Measured properties

By experiment, one obtains for Cu2ZnSnSe4 (I-4, at slightly above 300 K, on a pressed powder) a thermal conductivity of 3.8 W/(m K).
Measurements on OsSb2Te (Im-3, subtracted, 295 K) yield a thermal conductivity of 2.5 W/(m K).
Measurements on Cd0.73Mn0.27Te (F-43m, 295 K) yield a thermal conductivity of 2.1 W/(m K).
Measurements on WS2 (P63/mmc, along c, 295 K) yield a thermal conductivity of 2.9 W/(m K).
Measurements on AgBiSe2 (Fm-3m, 300 K) yield a thermal conductivity of 0.7 W/(m K).
Measurements on LaCuSeO (P4/nmm, polycrystal, 90.4% dense, 295 K) yield a thermal conductivity of 2.5 W/(m K).
Measurements on Pb0.9Sn0.1Te (Fm-3m, subtracted, 295 K) yield a thermal conductivity of 1.2 W/(m K).
Measurements on ZnWO4 (P2/c, along a, 300 K) yield a thermal conductivity of 4.8 W/(m K).
Measurements on InSe (R3m, in the basal plane, 295 K) yield a thermal conductivity of 8.5 W/(m K).
Measurements on NiO (Fm-3m, 300 K) yield a thermal conductivity of 30 W/(m K).
Measurements on CrSi2 (P6422, in the basal plane, subtracted, 300 K) yield a thermal conductivity of 10 W/(m K).
Measurements on SrWO4 (I41/a, in the basal plane, 303.15 K) yield a thermal conductivity of 3.1 W/(m K).
By experiment, one obtains for Pb0.7Sn0.3Te0.8Se0.2 (Fm-3m, subtracted, 295 K) a thermal conductivity of 0.53 W/(m K).
By experiment, one obtains for AgSbTe2 (Fm-3m, 300 K) a thermal conductivity of 0.68 W/(m K).
Measurements on ZrSe3 (P21/m, polycrystal, 82% dense, 300 K) yield a thermal conductivity of 5.4 W/(m K).
Measurements on BaGa4Se7 (Pc, along a, 298 K) yield a thermal conductivity of 0.74 W/(m K).
Measurements on TiS2 (P-3m1, in the basal plane, subtracted, 300 K) yield a thermal conductivity of 6.3 W/(m K).
Measurements on SrZn2Sb2 (P-3m1, subtracted, 295 K) yield a thermal conductivity of 2.2 W/(m K).
Measurements on MgAl2O4 (Fd-3m, 303 K) yield a thermal conductivity of 23 W/(m K).
By experiment, one obtains for GaS (P63/mmc, in the basal plane, 295 K) a thermal conductivity of 10 W/(m K).
Measurements on Nd0.01Yb0.99VO4 (I41/amd, in the basal plane, 295 K) yield a thermal conductivity of 3.9 W/(m K).
Measurements on GaN (P63mc, film, 1070 nm, 295 K) yield a thermal conductivity of 220 W/(m K).
Measurements on Te (P3121, along c, 295 K) yield a thermal conductivity of 3.4 W/(m K).
By experiment, one obtains for Pb0.2Sn0.8Te0.9Se0.1 (Fm-3m, subtracted, 295 K) a thermal conductivity of 1 W/(m K).